Experimental results

By experiment, one obtains for AgSn2Te3 (Fm-3m, 295 K) a unit cell of a = 6.108 Å.